Bandgap
- Sr3SiO: 0.84 eV
- Li2PbSiS4: 2.51 eV
- LaRu2Si2: 0 eV
- NiPtSi: 0 eV
- UNi2Si2: 0 eV
- Ce6Si4S17: 2.56 eV
- KSF (K2SiF6): 9.6 eV
- Sr2Si5N8: 4.68 eV
- praseodymium disilicide: 0 eV
- TiSiRu2: 0.24 eV